Measured properties

In the laboratory, Hf2SnC (P63/mmc) shows a Young's modulus of 237 GPa. According to lab measurements, HfNbTaTiVC5 (Fm-3m, 300 K) has a Young's modulus of 503 GPa. In the laboratory, TiB2 (P6/mmm, polycrystal, 98.9% dense) shows a Young's modulus of 548 GPa. According to lab measurements, SiO2 (P3221) has a Young's modulus of 96 GPa. According to lab measurements, Ta0.33Fe0.22Al0.45 (P63/mmc) has a Young's modulus of 286 GPa. In the laboratory, LiCoO2 (R-3m) shows a Young's modulus of 191 GPa. In the laboratory, FeCoNi (Fm-3m) shows a Young's modulus of 174 GPa. In the laboratory, VC (Fm-3m, polycrystal, 300 K) shows a Young's modulus of 465 GPa. In the laboratory, Lu2SiO5 (C2/c, polycrystal, 295 K) shows a Young's modulus of 176 GPa. According to lab measurements, Ta0.78V0.22C (Fm-3m) has a Young's modulus of 470 GPa. In the laboratory, Ho3NbO7 (Fm-3m, 97.8% dense) shows a Young's modulus of 196 GPa. In the laboratory, CePO4 (P21/c, polycrystal) shows a Young's modulus of 150 GPa. According to lab measurements, ZrC0.94 (Fm-3m, 300 K) has a Young's modulus of 406 GPa. According to lab measurements, CoCu2SnSSe3 (I-42m, 97% dense, 295 K) has a Young's modulus of 53 GPa. According to lab measurements, Na3AlF6 (P21/c, polycrystal, 99.5% dense) has a Young's modulus of 68 GPa. According to lab measurements, SnO2 (P42/mnm) has a Young's modulus of 262 GPa.